The bandgap of Ti3Ir is 0 eV, as it is metallic.

What is the bandgap of CeIr3? It has none, as it is a metal.

Consider La3Ir3O11, which has a bandgap of 0.06 eV.

Ge10Ir4Y5 is a metal, with no bandgap.

The accepted value for the bandgap of In0.91Ga0.09As is about 0.47 eV.

Zn4In2S7 is a semiconductor with a bandgap of approximately 2.79 eV.

The conduction band of CuGa0.95In0.05S2 lies 2.41 eV above its valence band.

BaSrInO3F exhibits a bandgap of about 4.08 eV.

ZnIn2S4 (hexagonal) is a semiconductor with a bandgap of 2.29 eV.

The bandgap in Ga1.8In0.2O3 amounts to 4.36 eV.